For Ba2As1.25Sb0.75S5, the energy gap is 1.82 eV. SrLaCuS3 is a semiconductor with an energy gap of 1.86 eV. The energy gap of Ag3SI (β) (1.11 eV) is narrower than that of Ba3In2O5Cu2S0.5Se1.5 (1.44 eV). With an energy gap of 2.41 eV, CuGa0.95In0.05S2 is a semiconductor. The accepted value for the energy gap of AsI3(S8)3 is around 2.31 eV. What is the energy gap of SnS1.25Se0.75? It is 1.71 eV. The valence and conduction bands of CsCdAuS2 are separated by around 3.06 eV. Zr2SC is a metal, with no energy gap. The conduction band of Cs2SnS14 lies about 2.44 eV above its valence band.